| Crystal | Band gap (eV) |
|---|---|
| Ir2Y3 | 0 |
| calcium iridate (CaIrO3) | 0.34 |
| LaIrGe3 | 0 |
| IrMo3 | 0 |